platinum (Pt)
Energy gap: 0 eV

PrPt₃Si
Energy gap: 0 eV

PtTa
Energy gap: 0 eV

PtTh
Energy gap: 0 eV